Table 8. Bandgap of some solids
Material	E_g (eV)
AgIn5Se8	1.1
Cu0.68Ag0.3InTe2	0.9
In0.4Ga1.6HgSe4	1.99
Tl0.9In0.9Sn0.1Se2	1.66
AgInS2 (chalcopyrite)	1.9
AuIn5Te8	0.77
InSb2Se4Br	1.35
In0.99Ga0.01As	0.41
InOOH	3.7
Ba3In2O6	2.8